For nickel orthovanadate, the band gap is around 2.29 eV. Vanadium metal (V) is a metal ($E_g$ = 0 eV). The band gap of vanadium monoarsenide is 0 eV, as it is metallic. The band gap of V11Ge8 is 0 eV, as it is metallic. For Al10V, the band gap is zero. V3Au has no band gap: it is a metal. Another example is Cu3O4V, with a band gap of 1.17 eV. Dysprosium vanadate (DyVO4) has a 3.72 eV band gap. Vanadyl molybdate's band gap is around 1.6 eV. V3Al has no band gap: it is a metal.